{"formula": "Ni3TeO6 (R3)", "source": "experimental", "direction of the moments": "along c"}